Sn2SbS1.5Se0.5I3
Energy gap: 1.55 eV

SrS
Energy gap: 4.1 eV

InS
Energy gap: 1.9 eV

Sr2SnS3F2
Energy gap: 3.06 eV

K2Ag2Sn2S6
Energy gap: 2.43 eV

NaHfCuS3
Energy gap: 1.5 eV